C6H12N4O8Si (P-1) by measurement -> melting point 373 K
HoS (Fm-3m, polycrystal) by measurement -> melting point 2608 K